Mo8Ga41 is a metallic conductor, and has no band gap. In0.82Ga0.18As is characterized by a band gap of around 0.54 eV.